Band gap
- Ti₄AlN₃: 0 eV
- Cu₃TiO₄: 2.15 eV
- La₂TiZnO₆: 3.9 eV
- ZnTiO₃: 3.1 eV